Reported measurements

SnTe (Fm-3m, polycrystal): Approximate solubility limit of Mn on the Sn site of rock-salt SnTe, in mol% MnTe, for samples air-quenched from the melt and sintered at 823 K; an X-ray estimate that may miss nanoprecipitates by measurement -> value 13 mol% MnTe